Ta₄Pd₃Te₁₆ is a metal (E_g = 0 eV).

With a band gap of around 2.38 eV, rubidium hexachlorotellurate(IV) is a semiconductor.